For Nb2B5, the energy gap is zero.

The energy gap in Nb3Se5Cl7 amounts to around 1.49 eV.

NbRuB is a metal (Eg = 0 eV).

The conduction band of bismuth titanium niobate (Bi3TiNbO9) lies 3.1 eV above its valence band.

Ba5Nb4O15 is known to have an energy gap of 3.8 eV.

Triniobium octachloride (Nb3Cl8) is a semiconductor whose energy gap is approximately 1.12 eV.

LiNb0.55Ta0.45O3 is a wide-gap material whose energy gap is 3.97 eV.

What is the energy gap of RbPb2Nb3O10? It is 2.6 eV.

Niobium (Nb) is a metallic conductor, and has no energy gap.

Na2Nb4O11 is a wide-gap material. Its energy gap is 3.6 eV.